barium calcium tungstate
Bandgap: 3.6 eV

BGGSe
Bandgap: 2.22 eV

BaOs₄Sb₁₂
Bandgap: 0 eV

barium manganese arsenide (BaMn₂As₂)
Bandgap: 0.86 eV

Ba₃Zn₆(TeO₆)(Si₂O₇)₂
Bandgap: 4.4 eV

Cu₂BaGeSe₄
Bandgap: 1.88 eV

Ba₃Y₄O₉
Bandgap: 5.59 eV

BaNi₂As₂
Bandgap: 0 eV

BaCu₁₃
Bandgap: 0 eV

BaCeCuS₃
Bandgap: 1.8 eV